The conduction band of Gd2SeO2 lies 3.6 eV above its valence band. The accepted value for the band gap of Ba2MgMoO6 is 2.7 eV.